Sn0.97Ni0.03O2 is known to have a bandgap of 3.76 eV. B2O3 is known to have a bandgap of 9.0 eV. The bandgap in CsIn0.33W1.67O6 amounts to about 3.5 eV. How wide is the bandgap in LaPO4? It's around 8.7 eV. With a bandgap of 2.0 eV, TbO2 is a semiconductor. The bandgap in Lu3NbO7 amounts to around 3.8 eV.